CeTiTaO6 (Pnma) | experimental | unit cell a = 10.97 Å, b = 7.536 Å, c = 5.399 Å
V2Te2O9 (P21/c) | experimental | unit cell 13.28 Å³ per atom
BaZnF4 (Cmc21, 100 K) | experimental | unit cell a = 4.191 Å, b = 14.528 Å, c = 5.837 Å, 14.81 Å³ per atom
BaCoP2O7 (P-1) | experimental | unit cell c = 7.58 Å